Values from experiment

composition, source, unit cell
"LaAu4Cd2 (I4/mmm, powder)", experimental, c = 5.501 Å
"Ba0.943Sr0.057SO4 (Pnma, 300 K)", experimental, "a = 8.865 Å, b = 5.457 Å, c = 7.149 Å"
"CaCu1.86P2 (I4/mmm, 295 K)", experimental, "a = 4.022 Å, c = 9.633 Å"
"MgGa2Se4 (I-4, defect chalcopyrite-like, tetragonal, 300 K)", experimental, "a = 5.7 Å, c = 10.726 Å"
"MgNi3C (Pm-3m, powder)", experimental, a = 3.812 Å
Al0.848Ge0.164Ni0.988 (Pm-3m), experimental, a = 2.889 Å
"Na2Fe2S2O (I4/mmm, powder)", experimental, "a = 4.042 Å, c = 14.073 Å"
Cl (P42/ncm), experimental, "a = 8.56 Å, c = 6.12 Å, 28.03 Å³ per atom"
Zn0.8Co0.2O (P63mc), experimental, "a = 3.253 Å, c = 5.203 Å"
Gd0.94Eu0.06VO4 (I41/amd), experimental, "a = 7.209 Å, c = 6.345 Å"
"CaRuO3 (Pnma, powder)", experimental, "a = 5.533 Å, b = 7.663 Å, c = 5.357 Å"
"C16H12O2S2 (P21/c, 298 K)", experimental, "a = 8.286 Å, b = 10.555 Å, c = 7.814 Å"
Zn0.422Ga0.413S (F-43m), experimental, a = 5.297 Å
NaSiBO4 (P21/c), experimental, 10.20 Å³ per atom
Ni59Pt41 (Fm-3m), experimental, a = 3.72 Å
NdTe3 (Cmcm), experimental, "a = 4.347 Å, b = 25.851 Å, c = 4.363 Å"